UPS
Band gap: 0 eV

CoP2
Band gap: 0.34 eV